The band gap of Ta3Rh is 0 eV, as it is metallic.

Another example is chromium(III) tantalate, with a band gap of 2.82 eV.

Tantalum nitride (TaN) is a metal, with no band gap.

What is the band gap of LiNb0.55Ta0.45O3? It is 3.97 eV.